Reported measurements

compound & method & refractive index \\
\hline
AlSb (F-43m, at 2000 nm) & experiment & 3.3 \\
CsCdCl3 (P63/mmc, at 589 nm, along c) & experiment & 1.75 \\
Sr2SiO4 (P21/c, at 589 nm, middle principal value) & experiment & 1.732 \\
PbZr0.6Ti0.4O3 (R3m, at 800 nm) & experiment & 2.45 \\
LiAlSi2O6 (C2/c, at 589 nm, greatest principal value) & experiment & 1.677 \\
ZrSiO4 (I41/amd, powder, at 589 nm, in the basal plane) & experiment & 1.923 \\
Mg4Zn3O7 (Fm-3m, at 400 nm) & experiment & 1.89 \\
Al0.234Ga0.766N (P63mc, film, at 1064 nm, along c) & experiment & 2.279 \\
CsBr (Pm-3m, at 500 nm, 300 K) & experiment & 1.709 \\
NiSO10H12 (P41212, powder, at 589 nm, in the basal plane) & experiment & 1.513 \\
Na3AlF6 (P21/c, at 589 nm, greatest principal value) & experiment & 1.339 \\
K3FeC6N6 (P21/c, powder, at 589 nm, middle principal value) & experiment & 1.562 \\
Mg3SiO4F2 (Pnma, powder, at 589 nm, middle principal value) & experiment & 1.552 \\
CH4N2O (P-421m, at 589 nm, in the basal plane) & experiment & 1.484 \\
Al0.507Ga0.493N (P63mc, film, at 1064 nm, along c) & experiment & 2.216 \\
K2SO4 (Pnma, at 632.8 nm, greatest principal value) & experiment & 1.4959 \\
Al0.279Ga0.721N (P63mc, at 632.8 nm, in the basal plane) & experiment & 2.271 \\
Li2CO3 (C2/c, at 589 nm, middle principal value) & experiment & 1.567 \\
KBe2BO3F2 (R32, at 400 nm, in the basal plane) & experiment & 1.492 \\
Ag3AsS3 (R3c, at 632.8 nm, in the basal plane) & experiment & 3.019 \\
Ca0.38Sr0.31Ba0.31F2 (Fm-3m, at 633 nm) & experiment & 1.4522 \\
InP (F-43m, at 10000 nm) & experiment & 3.05 \\
LiNO3 (R-3c, powder, at 589 nm, along c) & experiment & 1.429 \\
NiSO4 (Cmcm, powder, at 589 nm, least principal value) & experiment & 1.695 \\